How wide is the band gap in NaSbSe₂? It's 1.3 eV.

E_g(Se0.5Te0.5) = 0.75 eV.

The valence and conduction bands of Cd₃Se₃O₁₀ are separated by 4.39 eV.

Na₂In₂GeSe₆ exhibits a band gap of around 2.47 eV.

The conduction band of CuCd₂InSe₄ lies around 1.05 eV above its valence band.

Ba₃SnSb₂Se₈ is characterized by a band gap of 0.97 eV.

For In₂Mo₁₅Se₁₉, the band gap is zero.

Ba2As2S4.8Se0.2 has a 1.92 eV band gap.

Another example is bismuth selenoiodide (BiSeI), with a band gap of 1.32 eV.

The band gap in BaIn₂Se₄ amounts to approximately 2.62 eV.